Laboratory data

TiTe2 (P-3m1, powder): Highest Te content x in bulk TiSe(2-x)Te(x) at which the 2 × 2 × 2 charge-density-wave superlattice still forms on cooling (90% of the Te of TiTe2 replaced by Se); it is absent at x = 0.25 and in TiTe2 by measurement -> value 0.2 Te atoms per formula unit
NbTe2 (C2/m): Te content x in NbSe2-xTex (x = 2 is NbTe2) above which crystals keep the distorted 1T structure with its in-plane 1x3 reconstruction; with more Se, mixed phases and then a 1T/1H superlattice (0.64 <= x <= 0.89) form by measurement -> value 1.1 Te atoms per formula unit